Reported measurements

compound	Poisson's ratio (measured)
Ni3.04Al0.88Ta0.08 (Pm-3m, 5 K)	0.303
Pd (Fm-3m)	0.374
Fe (Im-3m)	0.2888
MgSiN2 (Pna21, powder)	0.246
Zr (P6/mmm)	0.311
NaCl (Fm-3m, 300 K)	0.26
CaMg2 (P63/mmc)	0.22
Be (P63/mmc)	0.033